calcium copper oxychloride (Ca2CuO2Cl2)
Band gap: 2.04 eV

Cu2PHO5
Band gap: 3.2 eV

Ba(CuSe)2
Band gap: 1.63 eV

copper zinc silicon selenide (Cu2ZnSiSe4)
Band gap: 2.2 eV

CuInSnSe4
Band gap: 0.71 eV

CuGa3S5
Band gap: 2.4 eV